InPd is a metal, with no band gap.

With a band gap of approximately 2.3 eV, Al0.9In1.1Se3 is a semiconductor.

With a band gap of around 0.89 eV, Cu0.55Ag0.4InTe2 is a semiconductor.

Take the band gap of NaIn5S8 to be 2.4 eV.

Indium(III) nitride (Eg = 0.7 eV) is a semiconductor.

Bi3In5 is a metallic conductor, and has no band gap.